CoTeO4
Bandgap: 2.42 eV

TlInTe2
Bandgap: 0.86 eV

NaSbTe2
Bandgap: 0.47 eV

Ce2TeO2
Bandgap: 2.1 eV

RhTeCl
Bandgap: 0.7 eV

Hg3Te2Br2
Bandgap: 2.7 eV